TiO2 (P42/mnm) by measurement -> elastic constant C13 146 GPa